Measured properties

[experimental] Sr (Fm-3m): longitudinal speed of sound = 2.7 km/s
[experimental] CuInSe2 (I-42d, polycrystal, 295 K): longitudinal speed of sound = 4.1 km/s
[experimental] AgInTe2 (I-42d, ceramic, diamond-like): longitudinal speed of sound = 3.2 km/s
[experimental] Mg2SiO4 (Pnma, 295 K): longitudinal speed of sound = 8.6 km/s
[experimental] NiZr2 (I4/mcm, tetragonal CuAl2-type, 300 K): longitudinal speed of sound = 4.3 km/s
[experimental] Be (P63/mmc, polycrystal, 295 K): longitudinal speed of sound = 13 km/s
[experimental] GaN (P63mc): longitudinal speed of sound = 7.8 km/s
[experimental] AgTl2I3 (R-3, polycrystal, 96% dense, 300 K): longitudinal speed of sound = 2.2 km/s